TlInSe2 has a 1.21 eV energy gap.

Another example is Fe2TiO5, with an energy gap of 2.2 eV.

YTiO3 is characterized by an energy gap of 1.0 eV.

With an energy gap of 2.4 eV, TiIrSb is a semiconductor.

Gd2TiZnO6 is a wide-gap material. Its energy gap is about 3.8 eV.

How wide is the energy gap in Cs2TiI6? It's 1.02 eV.

Consider Ti0.995V0.005O2, which has an energy gap of approximately 3.21 eV.

La5Ti2AgS5O7's energy gap is 2.2 eV.

The valence and conduction bands of Ti0.993V0.007O2 are separated by about 3.18 eV.

E_g(Ti0.77Ge0.23O2) = 3.03 eV.